Table 1. Energy gap of some solids
Material	Eg (eV)
LaSO	2.56
lanthanum monoselenide (LaSe)	0